Ce3Cl(SiS4)2 possesses a gap of about 2.77 eV. The conduction band of LaFS0.51Se0.49 lies about 2.35 eV above its valence band. Ba2As1.25Sb0.75S5 has a gap of 1.82 eV. Lithium hexathiohypodiphosphate possesses a gap of approximately 3.74 eV. CrPS4 (C2) is known to have a gap of about 2.0 eV. The valence and conduction bands of ytterbium monosulfide are separated by 1.0 eV. Iron thiosilicate (Fe2SiS4) is a semiconductor. Its gap is 1.54 eV. Another example is SrCdSiS4, with a gap of 3.61 eV. Sodium metathioantimonite is a semiconductor. Its gap is 1.73 eV. The gap of silver antimony sulfide (AgSbS2) is 1.72 eV.